Measured properties

compound, source, Poisson's ratio
"Co3O4 (Fd-3m, polycrystal, 295 K)", measured, 0.31
"LiH (Fm-3m, powder)", measured, 0.089
"W2C (P-31m, polycrystal)", measured, 0.29
"SiC1.017B0.015 (P63mc, 6-layer polytype, 98% dense, 293 K)", measured, 0.16
"Zn (P63/mmc, polycrystal, 295 K)", measured, 0.25
"B4C (R-3m, polycrystal, 295 K)", measured, 0.18
Si3N3.71O0.22 (Fd-3m), measured, 0.18
"TaV2 (Fd-3m, 300 K)", measured, 0.38